The bandgap is 2.96 eV in Li2Co(WO4)2, against 0.35 eV in CoAs2.

The valence and conduction bands of CoCl2 are separated by 3.35 eV.

Co2MnSi has a bandgap of 0 eV. It is a metal.

Co0.3333TiS2 is a metal, with no bandgap.

E_g(Co(SiP)3) = 1.46 eV.